Band gap
- ScV0.5P0.5O4: 3.46 eV
- Na₂CaV₄O₁₂: 2.92 eV
- VRu: 0 eV
- lutetium vanadate: 3.8 eV
- calcium pyrovanadate: 2.67 eV
- thallium vanadium sulfide: 1.8 eV
- vanadium diboride (VB₂): 0 eV
- BaV₂SeO₈: 2.13 eV
- Ti0.993V0.007O2: 3.18 eV
- V₃Al: 0 eV